NaAl(MoO4)2 exhibits a band gap of around 4.5 eV.

For Al(FeB)2, the band gap is zero.

It takes 4.88 eV to lift an electron across the band gap of (Al0.11Ga0.89)2O3.

For Al2(FeSi)3, the band gap is approximately 0.18 eV.